Measured properties

CdO (Fm-3m, film, Optical gap) was studied experimentally, and its optical gap equals 2.42 eV.

La2Mn2Se2O3 (I4/mmm, powder, absorption onset) was studied experimentally, and its optical gap equals 1.38 eV.